The band gap is 1.58 eV for AgInGeSe₄, 1.0 eV for KAg₃Se₂, 2.2 eV for Cs₂AgF₄ and 1.34 eV for Cu0.8Ag0.2In5S8.